Table 4. Band gap of some solids
Material	E_g (eV)
Cu₂Se	1.2
Cu₆Sn₅	0
CuGaS0.5Se1.5	1.87
Cu1.95Zn1.00Ge0.37Si0.64Se4	1.78
CuTe₂Br	1.2
SrScCuS₃	2.24